Reported measurements

Researchers measured Sn2S3 (Pnma) and found that its unit cell is a = 8.86 Å, b = 3.75 Å, c = 14.02 Å, 23.3 Å³ per atom.
When H5C3BrN (P21/c, 293 K) is measured, the unit cell is 11.3 Å³ per atom.
Researchers measured VTe2 (P-3m1, film, 10 layers) and found that its unit cell is a = 3.67 Å.
When LiGaO2 (Pna21) is measured, the unit cell is a = 5.39 Å, b = 6.37 Å, c = 5 Å, 10.7 Å³ per atom.